Band gap
- AlLa₃: 0 eV
- La0.92Bi1.08S3: 0.98 eV